LaGa2 has no band gap: it is a metal. What is the band gap of LaF3? It is around 9.7 eV. SrLaCuS3 is a semiconductor. Its band gap is 1.86 eV. For La2Se3, the band gap is about 2.3 eV. The band gap of LaNiBN is 0 eV, as it is metallic. For LaI3, $E_g$ = 3.3 eV.